compound, source, ordered moment [μB]
"MnPSe3 (R-3, powder, for Mn, 1.5 K)", experimental, 3.6
"EuCo1.8Ni0.2As2 (I4/mmm, ThCr2Si2-type tetragonal, for Eu, 5 K)", experimental, 6.5
"Mn3(SeO3)3H2O (P-1, powder, triclinic selenite hydrate, for Mn, 2 K)", experimental, 4.2
"TbSi2Rh2 (I4/mmm, give or take 0.3, at 15 K, by neutron diffraction, for Tb)", experimental, 8.5